Experimental results

[measured] Er(MnSi)2 (I4/mmm, powder): Difference in unit-cell volume across the whole La1-xErxMn2Si2 series, given as the decrease from LaMn2Si2 to ErMn2Si2 (100% of the rare-earth site exchanged); positive means that La in place of Er enlarges the cell: value = 13 %
[measured] ZrSiSe (P4/nmm): Amount by which the slab thickness along c (the c lattice constant) of ZrSiSe exceeds that of isostructural ZrSiS; positive means that replacing Se by S shrinks c. This compares the two end members (all Se replaced by S), not a dilute substitution: value = 4 %
[measured] TiAl (P4/mmm, polycrystal): Share of the Ta atoms that sit on Ti sites (the rest, about 18%, sit on Al sites) in L1_0 gamma-TiAl holding 3.05 at.% Ta (48.9 at.% Ti, 48.1 at.% Al), annealed at 1473 K; uncertainty 1.6 percentage points: value = 81.936 %
[measured] Pt (Fm-3m, film): Relative change of the cubic lattice constant when 5 at.% of Pt is replaced by Au, against a pure Pt film; positive means expansion: value = 0.25 %
[measured] InCuTe2 (I-42d, powder): Volume decrease (positive means the new phase is smaller) when chalcopyrite CuInTe2 transforms at 5.9 GPa to a phase indexed as cubic NaCl-type (no tetragonal P4/mmm cation order is reported). One round figure is given for CuInS2, CuInSe2 and CuInTe2 alike: value = 10 %
[measured] Fe2P (P-62m): Sudden expansion of the in-plane lattice constant a of Fe2P on cooling from the paramagnetic into the ferromagnetic state at the Curie point, in zero field (positive means a is longer in the ferromagnet): value = 0.074 %
[measured] PbO2 (P42/mnm, powder): Volume decrease (positive means shrinkage) at the first-order transition at 7 GPa from CaCl2-type distorted rutile PbO2 to the cubic Pa-3 modified-fluorite phase, on compression: value = 6.9 %
[measured] Ba(AsRu)2 (I4/mmm, polycrystal): Approximate amount by which the cell volume of nominal BaFeRuAs2 (half of the Ru replaced by Fe) exceeds that of the Fe end member BaFe2As2; positive means the Ru-containing cell is larger: value = 1.18 %